For Na6ZnS4, the band gap is 3.47 eV. ZnFe4CoO8 has a 1.31 eV band gap. Take the band gap of CsZnErTe3 to be 2.12 eV. Cu2ZnSnS1.84Se2.16 has a band gap of 1.27 eV. Zn0.5Mg0.5Ga2O4 is a wide-gap material with a band gap of 4.75 eV. The valence and conduction bands of Cu1.95Zn1.1Sn0.96Se4 are separated by around 1.01 eV.